| Crystal | $E_g$ (eV) |
|---|---|
| CaCe₂S₄ | 2.15 |
| NaSn0.5Fe0.5S2 | 1.5 |
| CdSnSCl₂ | 2.87 |
| CuY₃GeS₇ | 2.12 |